For Hf2Rh, the band gap is zero.

Take the band gap of K4Hf3Se14 to be 2.02 eV.